Laboratory data

UO2 (Fm-3m, polycrystal) | measured | transverse speed of sound 2.77 km/s
SiO2 (C2/c) | measured | transverse speed of sound 4.59 km/s
V (Im-3m, polycrystal, 295 K) | measured | transverse speed of sound 2.78 km/s
Mg(HO)2 (P-3m1) | measured | transverse speed of sound 3.876 km/s
CoZr2 (I4/mcm, tetragonal CuAl2-type, 300 K) | measured | transverse speed of sound 1.736 km/s
Cu (Fm-3m, fcc) | measured | transverse speed of sound 2.304 km/s
B4C (R-3m, polycrystal) | measured | transverse speed of sound 8.897 km/s
PbGa6Te10 (P3121, polycrystal) | measured | transverse speed of sound 1.606 km/s
CrGeTe3 (R-3, polycrystal) | measured | transverse speed of sound 1.521 km/s
BaSnO3 (Pm-3m, polycrystal, 95% dense, 295 K) | measured | transverse speed of sound 3.82 km/s
Ti2AlN (P63/mmc, polycrystal) | measured | transverse speed of sound 5.328 km/s
Zr1.12Ir0.98Sb0.90 (F-43m, 97% dense, 295 K) | measured | transverse speed of sound 2.486 km/s
Cu2NiHf3S8 (Fd-3m, ceramic, 95% dense, thiospinel, 298 K) | measured | transverse speed of sound 2.009 km/s
CaH4SO6 (C2/c, from the elastic moduli and density) | measured | transverse speed of sound 2.58 km/s
FeS2 (Pa-3, 295 K) | measured | transverse speed of sound 5.006 km/s
Nb2AlC (P63/mmc, polycrystal) | measured | transverse speed of sound 4.306 km/s
V (Im-3m, by ultrasonic measurement, on a polycrystal) | measured | transverse speed of sound 2.79 km/s
Eu2ZnSb2 (P63/mmc, polycrystal) | measured | transverse speed of sound 2.03 km/s
Ge0.87Mn0.05Sb0.08Te (R3m, rhombohedral) | measured | transverse speed of sound 1.87 km/s
SnO2 (P42/mnm, polycrystal) | measured | transverse speed of sound 3.75 km/s
AgInSe2 (I-42d, ceramic, tetragonal chalcopyrite) | measured | transverse speed of sound 1.515 km/s
W (Im-3m, polycrystal, 295 K) | measured | transverse speed of sound 2.89 km/s
Cu0.4Ag0.6InTe2 (I-42d, 295 K) | measured | transverse speed of sound 1.634 km/s
MgO (Fm-3m, polycrystal, 99.95% dense, 295 K) | measured | transverse speed of sound 5.968 km/s
Mg2SiO4 (Pnma, 295 K) | measured | transverse speed of sound 5.018 km/s
ZnSnSb2 (I-42d, corrected for porosity, at room temperature, by ultrasonic pulse echo, on a sintered polycrystal of 85% density) | measured | transverse speed of sound 2.3 km/s
Nb2AlC (P63/mmc, by ultrasonic pulse echo, on a polycrystal) | measured | transverse speed of sound 4.31 km/s
NaBr (Fm-3m, at 298 K) | measured | transverse speed of sound 1.89 km/s
CuInTe2 (I-42d, at room temperature, by ultrasonic pulse-echo, on a polycrystal) | measured | transverse speed of sound 1.85 km/s
Mg2Si0.49Sn0.5Bi0.01 (Fm-3m, 295 K) | measured | transverse speed of sound 3.655 km/s